bismuth orthotantalate (BiTaO4)
Band-gap energy: 2.7 eV

yttrium palladium bismuthide
Band-gap energy: 0.1 eV

PbBi2Se4
Band-gap energy: 0.32 eV

RbBiS2
Band-gap energy: 1.36 eV

Bi5O7I
Band-gap energy: 2.59 eV

silver bismuth selenide
Band-gap energy: 0.6 eV

BiPd2
Band-gap energy: 0 eV

EuV2BiO8
Band-gap energy: 2.64 eV

Bi2Te1.584S1.416
Band-gap energy: 0.2 eV

Cs3Bi2Br4.48Cl4.52
Band-gap energy: 2.78 eV